The band gap is 0.25 eV for SiBiTe3 and 0.15 eV for Bi2Te3.